Experimental results

Researchers measured Nb5Si3 (I4/mcm) and found that its unit cell is a = 6.57 Å, c = 11.884 Å, 16.03 Å³ per atom.

Researchers measured LuVO3 (Pnma) and found that its unit cell is c = 5.216 Å.

When Zr4Co2N (Fd-3m, powder) is measured, the unit cell is a = 12.16 Å.

When C7H7NO2 (Pc, 295 K) is measured, the unit cell is 8.88 Å³ per atom.

Researchers measured DyNiGe (Pnma, 293 K) and found that its unit cell is b = 4.271 Å.

Researchers measured Ti3SiC2 (P63/mmc) and found that its unit cell is c = 17.675 Å.

Researchers measured Cs3Sb2I9 (P-3m1) and found that its unit cell is a = 8.46 Å, c = 10.398 Å.

When K5Te3 (I4/m) is measured, the unit cell is a = 13.861 Å, c = 6.447 Å, 38.71 Å³ per atom.

Researchers measured Eu3Zn2Cu2P4 (P-3m1) and found that its unit cell is a = 4.15 Å, c = 15.21 Å, 20.62 Å³ per atom.

When Ag2ZnSiO4 (Pc, powder) is measured, the unit cell is b = 5.497 Å.

When YMn2.4Zn13.56Al6.04 (Fd-3m, doped, cubic CeCr2Al20-type, 300 K) is measured, the unit cell is a = 14.153 Å.

When CsMo2P2O11 (P21/c) is measured, the unit cell is 15.27 Å³ per atom.

When UPSe (P4/nmm) is measured, the unit cell is a = 3.951 Å, c = 8.185 Å, 21.30 Å³ per atom.

Researchers measured Ca3Al2N4 (C2/c, 293 K) and found that its unit cell is 13.42 Å³ per atom.

When FeSn2 (I4/mcm, 295 K) is measured, the unit cell is a = 6.533 Å, c = 5.32 Å, 18.92 Å³ per atom.

Researchers measured CoC34O4 (R-3m, 90 K) and found that its unit cell is a = 12.227 Å, c = 21.337 Å, 11.81 Å³ per atom.

When KClO2 (Cmcm, 293 K) is measured, the unit cell is a = 6.145 Å, b = 6.38 Å, c = 7.375 Å, 18.07 Å³ per atom.

Researchers measured NaAlSi2O6 (C2/c, 194 K) and found that its unit cell is 10.04 Å³ per atom.

When LiNbF6 (R-3, powder, 299 K) is measured, the unit cell is a = 5.318 Å, c = 13.586 Å.

Researchers measured BaVAs2O8 (P21/c) and found that its unit cell is 13.99 Å³ per atom.

Researchers measured HgS0.302Se0.698 (F-43m) and found that its unit cell is a = 6.012 Å.

Researchers measured Sn4Pt (Ccce, 100 K) and found that its unit cell is a = 6.404 Å, b = 11.309 Å, c = 6.365 Å.

When Sm2AlNO3 (I4mm, powder, 295 K) is measured, the unit cell is a = 3.674 Å, c = 12.404 Å.

When HoFeO3 (Pnma, powder, orthorhombic perovskite, Pnma setting, 7 K) is measured, the unit cell is a = 5.582 Å, b = 7.585 Å, c = 5.268 Å.